Reported measurements

As measured, PbO (P4/nmm) is found to have a unit cell of a = 3.96 Å, c = 5.01 Å, 19.6 Å³ per atom.

RbBeF3 (P212121) was studied experimentally, and its unit cell equals c = 12.38 Å.

As measured, H11RhC6INO2 (P21/c, 193 K) is found to have a unit cell of 12.3 Å³ per atom.

Li2CO3 (C2/c) was studied experimentally, and its unit cell equals 9.7 Å³ per atom.

As measured, Zn4As2O9 (P21/c) is found to have a unit cell of 11.9 Å³ per atom.

NaCrS2 (R-3m, 4 K) was studied experimentally, and its unit cell equals a = 3.56 Å, c = 19.36 Å, 17.7 Å³ per atom.

ZrFe6Ge6 (P6/mmm) was studied experimentally, and its unit cell equals a = 5.04 Å, c = 8.03 Å, 13.6 Å³ per atom.

Li3NbO4 (C2/m, 300 K) was studied experimentally, and its unit cell equals 9.5 Å³ per atom.

Tb2O2S (P-3m1, powder) was studied experimentally, and its unit cell equals c = 6.63 Å.

As measured, Li3V2P3O12 (P21/c) is found to have a unit cell of 11.1 Å³ per atom.

Zr0.96Fe0.04SiO4 (I41/amd) was studied experimentally, and its unit cell equals a = 6.6 Å, c = 5.98 Å.

As measured, C7H6N4Zn (C2/c, 298 K) is found to have a unit cell of 12.1 Å³ per atom.